KTbSe4 has a bandgap of approximately 1.65 eV. Dicopper selenide (Cu2Se) is a semiconductor. Its bandgap is about 1.2 eV.